- Sm2GaB13H10C4O29 (C2/c, 293 K): unit cell (measured) 11.75 Å³ per atom